- Cs2SnCl6 (Fm-3m, powder, diffuse reflectance): optical gap (experimental) 4.5 eV
- Sn0.808Mg0.192O2 (P42/mnm, film, optical absorption): optical gap (experimental) 4.5 eV